Table 9. Band gap of some solids
Material	$E_g$ (eV)
Rb3Ta2AsS11	2.21
CaAs3	0.17